Ca3Cu2O4Cl2 is a semiconductor whose band gap is 1.4 eV.

Cu2ZnSnS1.84Se2.16 is a semiconductor with a band gap of about 1.27 eV.

The conduction band of Cu4SnS4 lies 0.92 eV above its valence band.

The valence and conduction bands of EuScCuS3 are separated by 1.63 eV.

LaCu5 has a band gap of 0 eV. It is a metal.

Take the band gap of NbCu3Se4 to be approximately 2.14 eV.

The accepted value for the band gap of LiCu3TiSe4 is 1.86 eV.

The band gap is 3.3 eV in SrCu2O2, against 1.88 eV in Cu2BaGeSe4.

Cu1.95Zn1.00Ge0.37Si0.64Se4 is a semiconductor whose band gap is approximately 1.78 eV.